Indium orthoborate (InBO₃) exhibits a forbidden gap of around 5.3 eV. How wide is the forbidden gap in dysprosium sesquioxide? It's about 5.0 eV. Take the forbidden gap of C₁₄H₁₄N₂O₂ to be 2.5 eV. $E_g$(Ag₂BiO₃) = 1.25 eV. Calcium plumbate (Ca₂PbO₄) ($E_g$ = 2.94 eV) is a semiconductor. The conduction band of bismuth tin oxide lies about 2.75 eV above its valence band. The forbidden gap in gadolinium orthoferrite (GdFeO₃) amounts to 2.21 eV. The forbidden gap in Bi0.5Na0.5TiO3 amounts to around 3.3 eV. For Hg₂Nb₂O₇, the forbidden gap is about 1.8 eV. La₃NbO₇ exhibits a forbidden gap of 3.9 eV.